Values from experiment

composition & method & value [K] \\
\hline
K2SnCl6 (P4/mnc, powder): Temperature of the transition from cubic Fm-3m (stable above) to tetragonal P4/mnc (stable below), with staggered rotation of the SnCl6 octahedra about c; consistent with second order & experiment & 263 \\
Cr2CdSe4 (Fd-3m): Ferromagnetic Curie temperature of CdCr1.89Ti0.08Se4 (Ti on about 4% of the Cr sites), against 130 K for undoped CdCr2Se4 in the same study & experiment & 129 \\
Sr3CdIrO6 (R-3c, powder): Temperature of the antiferromagnetic susceptibility maximum with all Cd replaced by Mg (x = 1, Sr3MgIrO6), lower than the 22 K Neel temperature of Sr3CdIrO6; the exact Neel temperature of the Mg compound is not settled & experiment & 13 \\
LiGa (Fd-3m): Order-disorder temperature of the Li vacancies (ordered below it) in Li-deficient β-LiGa with 44 at.% Li, from the peak in the 7Li NMR relaxation rate & experiment & 225 \\
EuO (Fm-3m): Ferromagnetic Curie temperature of pure EuO, the x = 0 reference of the Eu1-xBaxO series & experiment & 69 \\
V2O3 (R-3c): Neel temperature of stoichiometric V2O3 at ambient pressure: first-order transition between the paramagnetic corundum metal and the monoclinic antiferromagnetic insulator, whose order has hexagonal wave vector (1/2,1/2,0) & experiment & 170 \\
Cr3Se4 (C2/m): Néel temperature below which bulk Cr3Se4 passes from paramagnetic to antiferromagnetic order of its Cr spins & experiment & 82 \\
Al2CoO4 (Fd-3m, polycrystal): Magnetic transition temperature with 12% of Co replaced by Zn (Co0.88Zn0.12Al2O4), where the antiferromagnetic, spin-glass-like and paramagnetic phases meet; down from an antiferromagnetic transition at 9.0 K in undoped CoAl2O4 & experiment & 3.4 \\
Ru (P63/mmc): Temperature below which magnetic order sets in, in hcp Ru with 60 at.% of the Ru replaced by Fe (70 ± 10 K; inferred from hyperfine broadening of the Mössbauer line, kind of order not stated in the abstract) & experiment & 70 \\
BaTiO3 (P4mm, powder): Approximate temperature of the anomaly in the optical band gap of BaTiO3, which falls on heating, at the change from ferroelectric tetragonal (P4mm) to paraelectric cubic (Pm-3m) & experiment & 395 \\
La(MnGe)2 (I4/mmm): Curie temperature (antiferromagnet to canted ferromagnet on cooling) of LaMn1.75Fe0.25Ge2, with 12.5% of the Mn replaced by Fe & experiment & 225 \\
BaLa(CoO3)2 (P4/mmm, polycrystal): Approximate temperature of the structural change inside the ferromagnetic state of layer-ordered LaBaCo2O6, coinciding with the onset of cluster-glass magnetism: on cooling to it the two apical Co-O bonds become nearly equal, and below it a and c shrink more slowly. No structural change is seen at the 175 K Curie point itself & experiment & 140 \\
Li (R-3m, 9-layer polytype): Approximate temperature at which fcc lithium begins to form from the 9R (R-3m) martensite on warming at ambient pressure (onset of a hysteretic martensitic stacking transition) & experiment & 75 \\
ZnSnAs2 (I-42d): Observed order-disorder temperature (approximate) of ZnSnAs2: chalcopyrite order of Zn and Sn below it, zinc blende with Zn and Sn disordered on the cation sites above it & experiment & 910 \\
Ni (Fm-3m, film, 20 nm): Curie temperature (ferromagnetic order) of a 20 nm Ni film with 30% of the Ni atoms replaced by Cu (Ni70Cu30), lowered from that of pure Ni & experiment & 266 \\
Sr2Cr3(AsO)2 (I4/mmm, powder): Néel temperature of the Cr in the CrO2 planes, below which they have checkerboard (K2NiF4-type) antiferromagnetic order and the Cr2As2-layer moments flop from c into the ab plane & experiment & 291 \\